For Mg3As2, E_g = 2.6 eV.

AgHgAsS3 is known to have an energy gap of 1.9 eV.

It takes around 0.6 eV to lift an electron across the energy gap of FeAsSe.

With an energy gap of around 1.15 eV, ZnGeAs2 is a semiconductor.